| Compound | E_g (eV) |
|---|---|
| BaGa2SiS6 | 3.75 |
| GaTe0.6Se0.4 | 1.78 |
| Ga3Zr | 0 |
| In0.82Ga0.18As | 0.54 |
| Ga4SnSe7 | 2.55 |
| GaNb4Se8 | 0.12 |